GdRuAsO (P4/nmm) | lab-measured | unit cell c = 8.12 Å
K2ReCl6 (Fm-3m, powder, 120 K) | lab-measured | unit cell a = 9.76 Å
H4C2N2O (Pca21, 173 K) | lab-measured | unit cell a = 16.63 Å, b = 3.67 Å, c = 10.05 Å, 8.5 Å³ per atom
Mn0.7Zn0.3TiO3 (R-3) | lab-measured | unit cell a = 5.12 Å, c = 14.17 Å